Experimental results

## EuAuAs (P63/mmc, down to 1.7 K, by magnetic susceptibility and heat capacity, on a single crystal)
Measured results
magnetic order: antiferromagnetic

## Ca2NiOsO6 (P21/c, at 5 and 10 K, by x-ray magnetic circular dichroism, on a powder)
Measured results
magnetic order: ferrimagnetic

## EuAgP (P63/mmc, from the magnetic susceptibility)
Measured results
magnetic order: ferromagnetic

## Fe2Mo3O8 (P63mc, hexagonal polar P6_3mc, 1.5 K)
Measured results
magnetic order: antiferromagnetic

## Ba2CoO4 (P21/c, in a noncollinear pattern, at 5 K, by neutron diffraction, on a single crystal)
Measured results
magnetic order: antiferromagnetic

## AlPdPr (P-62m, in an incommensurate pattern, at 1.5 K, by neutron diffraction, on a powder)
Measured results
magnetic order: antiferromagnetic

## Li2VSiO5 (P4/nmm, in collinear stripes within each layer, by nuclear magnetic resonance, on single crystals and powders, at low temperature)
Measured results
magnetic order: antiferromagnetic

## GdRh (Pm-3m, at 4.2 K, by magnetic measurements)
Measured results
magnetic order: ferromagnetic

## Er2Sn2O7 (Fd-3m, in the Palmer-Chalker pattern, at 68 mK, by neutron diffraction, on a powder)
Measured results
magnetic order: antiferromagnetic

## NaMn(GeO3)2 (C2/c, by neutron diffraction, on a powder, at low temperature)
Measured results
magnetic order: antiferromagnetic

## NdFeAsO (P4/nmm, of the Fe moments, with iron in stripes, and neodymium ordered too, at 1.65 K, by neutron diffraction, on a powder, for Fe)
Measured results
magnetic order: antiferromagnetic

## EuRhIn (Pnma, at low temperature)
Measured results
magnetic order: ferromagnetic

## Ba2Nd0.1Mn0.9MoO6 (Fm-3m, cubic rock-salt-ordered double perovskite, 1.5 K)
Measured results
magnetic order: antiferromagnetic

## Ho2Ti2O7 (Fd-3m, a disordered spin ice)
Measured results
magnetic order: none

## Co4Gd3Sn13 (Pm-3n, of the Gd moments, by susceptibility and heat capacity, on a single crystal, at low temperature, for Gd)
Measured results
magnetic order: antiferromagnetic

## NiF2 (P42/mnm, with canted moments, at low temperature)
Measured results
magnetic order: antiferromagnetic